The bandgap is 4.39 eV for CuAlBr2Cl2, 3.42 eV for ZnAl2S4, 7.52 eV for BaAlBO3F2, 2.57 eV for Ba2AlSbS5, 0 eV for Al6Re, 2.5 eV for Al2Te3, 5.0 eV for YbAlO3, 0 eV for Ce3Al, 0 eV for LaAl2Ge2 and 0 eV for MoAl2.